| Compound | E_g (eV) |
|---|---|
| K2Sn2S5 | 2.36 |
| Hf3Co(CuS4)2 | 0.22 |